Reported measurements

Q: What unit cell has been measured for Na4Al3Ge3IO12 (P-43n)?
A: a = 9.175 Å, 16.79 Å³ per atom.

Task: give the experimental result for SnPS3 (Pc, powder, 293 K).
Answer: unit cell a = 6.523 Å

Q: What unit cell has been measured for FeWCl5 (C2/c, 298 K)?
A: 22.21 Å³ per atom.

Q: What unit cell has been measured for ZrIr3 (Pm-3m)?
A: a = 3.943 Å, 15.33 Å³ per atom.